What is the band gap of Ag5IO6? It is around 1.4 eV. CaO possesses a band gap of 7.0 eV. The band gap of Rh2O3 (I) (1.4 eV) is narrower than that of Ca2Sb2O7 (4.02 eV). Ni2Mo3O8's band gap is approximately 1.7 eV. Another example is MnO, with a band gap of 3.6 eV. PdRhO2 is a metallic conductor, and has no band gap. Going from LiNbO3 to AlPO4, the band gap rises from 4.0 eV to 8.1 eV. Sr2Cu(ClO)2 possesses a band gap of 2.0 eV.